| Crystal | E_g (eV) |
|---|---|
| LiCoPO4 | 4.6 |
| CoSb3 | 0.23 |
| CoSb2 | 0.17 |
| Y3Co | 0 |
| CoGa3 | 0 |
| LaCoPO | 0 |
| La2CoIrO6 | 0.26 |
| LaCoGe3 | 0 |
| Co2O3 | 1.8 |
| LuCo3B2 | 0 |